Experiment gives Sc (P63/mmc, elastic) a Debye temperature of 355 K.
Experiments find that Cr2Si2Te6 (R-3, trigonal layered van der Waals, calorimetric) has a Debye temperature of 254 K.
Experiment gives CeRu3B2 (P6/mmm, calorimetric) a Debye temperature of 251.9 K.
Experiment gives NbReSi (P-62m, hexagonal ZrNiAl-type, calorimetric) a Debye temperature of 331 K.
Experiments find that BaNi2As2 (C2/m) has a Debye temperature of 211 K.
Experiments find that NiPS3 (C2/m, layered van der Waals honeycomb, calorimetric) has a Debye temperature of 210 K.
Experiment gives CsI (Pm-3m, from the elastic constants, on a single crystal) a Debye temperature of 126 K.
Experiment gives Mg2Si (Fm-3m, elastic) a Debye temperature of 578 K.
Experiments find that SrPd2As2 (I4/mmm, ThCr2Si2-type, collapsed tetragonal, calorimetric) has a Debye temperature of 298 K.
Experiment gives CaIrO3 (Cmcm, polycrystal, calorimetric) a Debye temperature of 433 K.
Experiment gives BaGdCuTe3 (Cmcm, calorimetric) a Debye temperature of 183 K.
Experiments find that Ti3GeC2 (P63/mmc, polycrystal, 96% dense, elastic) has a Debye temperature of 725 K.